Ba₂YInSe₅'s band gap is approximately 2.31 eV. The valence and conduction bands of BaMn₂Sb₂ are separated by 0.41 eV. BaFe₄As₁₂ has no band gap: it is a metal. Ba3In2O5Cu2S0.5Se1.5 has a 1.44 eV band gap. The band gap in Ba4Hf1.056Zr2.944S12 amounts to 1.88 eV. The band gap in BaZr0.92Fe0.08O3 amounts to approximately 3.2 eV.